Experimental results

- LaRhIn2 (Cmcm, polycrystal): unit cell (measured) a = 4.482 Å
- Ti3O (P312): unit cell (measured) a = 5.142 Å, c = 14.308 Å
- CaYNb2O7 (Fd-3m, 298 K): unit cell (measured) a = 10.316 Å
- LuTl3 (Pm-3m): unit cell (measured) a = 4.638 Å
- C8H20Cl2CoN4O4 (P-1, 150 K): unit cell (measured) 10.23 Å³ per atom
- K2VPO6 (P21/c, 296 K): unit cell (measured) 16.20 Å³ per atom
- HgCr2S4 (Fd-3m, powder, normal cubic spinel, 300 K): unit cell (measured) a = 10.252 Å
- KNb4O5F (P4/mmm): unit cell (measured) a = 4.155 Å, c = 8.377 Å
- ZnIn2S4 (P63mc): unit cell (measured) a = 3.85 Å, c = 24.68 Å, 22.63 Å³ per atom
- LuPdBi (F-43m, half-Heusler (MgAgAs type)): unit cell (measured) a = 6.57 Å
- H9C4SClO2 (P21/c, 130 K): unit cell (measured) 10.38 Å³ per atom
- Mn3RhN (Pm-3m): unit cell (measured) a = 3.938 Å, 12.21 Å³ per atom
- C14H10CdN6S2 (P-1, 294 K): unit cell (measured) 12.09 Å³ per atom
- TiCu2Te3 (C2/m): unit cell (measured) a = 19.731 Å, b = 3.97 Å, c = 7.077 Å
- LaCoPO (P4/nmm, powder, 295 K): unit cell (measured) a = 3.966 Å, c = 8.365 Å
- TbTaO4 (C2/c, 300 K): unit cell (measured) b = 11.019 Å
- Al2Fe3Si3O12 (Ia-3d, 100 K): unit cell (measured) a = 11.512 Å, 9.54 Å³ per atom
- C10H8CoN2S2 (C2/c, 298 K): unit cell (measured) 13.15 Å³ per atom
- Ag0.928Na2.07YCl6 (R-3): unit cell (measured) a = 6.917 Å, c = 18.539 Å
- MnSb2O6 (P321): unit cell (measured) a = 8.806 Å, c = 4.723 Å, 11.75 Å³ per atom
- YAlO3 (Pnma, nanostructure): unit cell (measured) a = 5.327 Å, b = 7.369 Å, c = 5.175 Å
- MoPdRu2 (P63/mmc): unit cell (measured) a = 2.748 Å, c = 4.383 Å
- Rb2TaCl6 (I4/mmm, powder, tetragonal, 20 K): unit cell (measured) a = 7.095 Å, c = 9.807 Å
- Al0.52Ga1.48O3 (R-3c): unit cell (measured) a = 4.923 Å, c = 13.358 Å
- Eu8CuNi2.5Si42.5 (Pbcn, powder, orthorhombic clathrate superstructure): unit cell (measured) a = 14.083 Å, b = 10.056 Å
- C12H10Br2CdN2 (P-1, 295 K): unit cell (measured) 11.89 Å³ per atom
- Na2ZnSe2 (Ibam, powder, 300 K): unit cell (measured) a = 6.628 Å
- BaMg(CO3)2 (R-3c, 293 K): unit cell (measured) a = 5.021 Å, c = 33.581 Å
- C8H8N18O8 (P-1, 85 K): unit cell (measured) a = 7.539 Å, b = 7.872 Å, c = 7.974 Å
- SmTl3 (Pm-3m): unit cell (measured) a = 4.713 Å, 26.16 Å³ per atom
- CsPbBr3 (Pm-3m): unit cell (measured) a = 5.87 Å, 40.45 Å³ per atom
- LiNiPO4 (Pnma, powder, olivine): unit cell (measured) a = 10.032 Å, b = 5.852 Å, c = 4.678 Å